Sn3PO4F3 is known to have a band gap of 4.31 eV. LaS0.108Se0.892F is characterized by a band gap of about 2.23 eV. LaFS0.11Se0.89 is characterized by a band gap of 2.23 eV. It takes approximately 3.0 eV to lift an electron across the band gap of Pb2Ti4O9F2. Barium copper sulfide fluoride is a wide-gap material with a band gap of 3.2 eV. For LiSAF, E_g = 10.4 eV. What is the band gap of KBe2BO3F2? It is 8.43 eV. The band gap in sodium fluoride amounts to about 11.5 eV. With a band gap of approximately 10.86 eV, potassium calcium trifluoride is an insulator. BaZnBO3F's band gap is 5.56 eV.